Li₂SrGeS₄
Bandgap: 3.75 eV

Sr₂SiS₄
Bandgap: 4.35 eV

strontium pyrotantalate
Bandgap: 4.6 eV

Sr₂V₂Se₃O₁₃
Bandgap: 2.96 eV

Sr₃BiN
Bandgap: 0.89 eV

Sr₂ScO₃F
Bandgap: 5.38 eV